What is the forbidden gap of Bi0.5Y0.5VO4? It is 2.7 eV. The forbidden gap of Y3Ir is 0 eV, as it is metallic. Rh3Si5Y2 has a forbidden gap of 0 eV. It is a metal. The forbidden gap of Y2Cl3 is 1.14 eV.